Band gap
- CeYbS3: 1.3 eV
- CdLa2S4: 2.6 eV
- AgLaSiS4 (P21/c): 3.33 eV
- Tl2Sn2S5: 1.17 eV